Al0.2Ga0.8Sb has a 0.94 eV band gap. The band gap in Al0.4Ga0.6Sb amounts to approximately 1.16 eV. GaZr2 has a band gap of 0 eV. It is a metal. Eg(Ga2Se3 (sphalerite)) = 1.98 eV. Fe1.4Ga0.6O3 is a semiconductor with a band gap of about 2.46 eV. Na2Ga2GeS6 has a band gap of 3.29 eV. Take the band gap of Sm4GaSbS9 to be 2.23 eV. For gallium(III) fluoride, Eg = 9.8 eV. Another example is In0.91Ga0.09As, with a band gap of 0.47 eV. For LiGa2Rh, the band gap is zero.